BaCr2As2 is a metal, with no band gap.

Ba2AsSbSe5 (Eg = 1.43 eV) is a semiconductor.

Going from Ba3Fe2O5Cu2S2 to BaYSi4N7, the band gap rises from 1.03 eV to 4.9 eV.

Ba2In2O5 is a semiconductor. Its band gap is 2.94 eV.

BaGa2GeS6 (Eg = 3.26 eV) is a wide-gap material.